| Crystal | Forbidden gap (eV) |
|---|---|
| Ta2O5 | 4.0 |
| CsHgNCl2O3 | 3.1 |
| CrTaO4 | 2.82 |
| Li3PO4 | 8.0 |
| PbSbO2Br | 2.67 |
| AgGaO2 (β) | 2.18 |